Another example is BiO2, with a band gap of about 2.0 eV. With a band gap of 1.3 eV, Bi2S3 is a semiconductor. Bi12O15Cl6 is characterized by a band gap of about 2.54 eV. It takes around 0.6 eV to lift an electron across the band gap of AgBiSe2. The band gap of Ba2BiInS5 is 1.55 eV. TlBiS2 has a 0.4 eV band gap. Sr3BiN is characterized by a band gap of 0.89 eV. Bi2Mo3O12 is characterized by a band gap of 2.88 eV. It takes 2.59 eV to lift an electron across the band gap of Bi4MoWO12. SrBi2Nb2O9 is a wide-gap material. Its band gap is 3.43 eV.